Table 3. Band gap of some solids
Material	$E_g$ (eV)
UAsTe	0
UO3	2.3
As4U3	0
URuSn	0
CuV2S4	0
V3Sb	0